SrBi₂Nb₂O₉
Bandgap: 3.43 eV

SrIn₂O₄
Bandgap: 3.6 eV

SrCl₂
Bandgap: 7.5 eV

Sr₂WO₅
Bandgap: 4.0 eV

SrScCuS₃
Bandgap: 2.24 eV

SrNi₅As₃
Bandgap: 0 eV